NdVO₄ (zircon) is characterized by an energy gap of around 3.72 eV. The energy gap in BaNbO(IO₃)₅ amounts to 3.64 eV. Eg(CrTaO₄) = 2.82 eV. The energy gap in CsIO₂F₂ amounts to approximately 4.5 eV.